Reported measurements

composition	value (measured) [cm-1/GPa]
LiNbO3 (R3c, ferroelectric): A1(LO2), uniaxial compression along x, Z(YY)Z geometry; positive = hardening under compression	3.66
In2O3 (Ia-3, powder, cubic bixbyite, 300 K): Tg mode at 306 cm-1, linear term at zero pressure	2.4
Sb2S3 (Pnma, powder, 300 K): Slope of the 202 cm-1 B1g Raman mode's frequency under hydrostatic pressure (not uniaxial stress); positive means stiffening on compression	2.6
InN (P63mc, film, 295 K): Slope of the A1(LO) phonon frequency (588.1 cm-1 at zero pressure) with hydrostatic pressure, linear fit below 8 GPa (positive: stiffens on compression)	5.07
VO2 (P21/c, monoclinic M1, 300 K): Bg(2) at 260 cm-1, below 13.9 GPa	0.03
HfSiO4 (I41/amd, powder, 295 K): Pressure derivative dν/dP of the hafnon A1g Si-O stretching Raman mode at 985.7 cm-1, linear fit below 20.6 GPa at room temperature; positive means the mode stiffens on compression (no pressure medium, so not strictly hydrostatic)	4.1
MgTiO3 (R-3, powder, 295 K): Pressure slope of the Eg Raman mode at 485 cm-1 (O-Ti-O bend), linear fit from 0 to 31 GPa; positive means the frequency rises on compression	3.218
AlN (P63mc, wurtzite): E2(low) linear coefficient, earlier experiment	0.12
HfS2 (P-3m1, 1T, 300 K): A1g, linear pressure coefficient	4.71
AlN (P63mc, wurtzite, 300 K): E1(TO), uniaxial compression along c (-b~)	1.2
C4H10N2O4 (P212121): Rise in wavenumber per GPa of hydrostatic pressure of the 888 cm-1 C-C stretching Raman mode of L-asparagine monohydrate (linear fit below 2.1 GPa, a range that spans transitions reported at about 0.1, 0.6 and 1.3 GPa; positive = stiffening)	2.3
MgTiO3 (R-3, ilmenite, 300 K): Ag(nu1), Ti-O stretch	3.43
AlN (P63mc, film): Change in the E2(low) Raman frequency of AlN per GPa of biaxial stress in the (0001) plane, tensile stress positive; a positive value means that tension stiffens the mode	1.1
TbFeO3 (Pnma, powder, orthorhombic perovskite): anti-phase octahedra tilt mode, 0-20 GPa	2.43
Cd(GaS2)2 (I-4, 295 K): Zero-pressure slope with hydrostatic pressure of the A-symmetry Raman mode at 361 cm-1, linear term of a quadratic fit; positive means stiffening on compression	3.3
In2Se3 (R3m, powder, 295 K): Linear hydrostatic pressure coefficient dω/dP (positive = stiffens) of the E Raman mode at 179.8 cm-1 in R3m α-In2Se3, up to about 0.9 GPa at room temperature	2.8